formula & method & optical gap [eV] \\
\hline
LuFeO3 (Pnma, taking the gap as direct, at an unstated temperature, from a Tauc plot of absorbance, on a powder) & experiment & 2.1 \\
Cs4PbBr6 (R-3c, optical absorption, 295 K) & experiment & 3.9 \\